CeRhGe₃
Energy gap: 0 eV

K₄GeSe₄
Energy gap: 2.46 eV

V₅Ge₃
Energy gap: 0 eV

manganese germanium nitride (MnGeN₂)
Energy gap: 2.5 eV

V₂GeN
Energy gap: 0 eV

BGGS (BaGa₂GeS₆)
Energy gap: 3.26 eV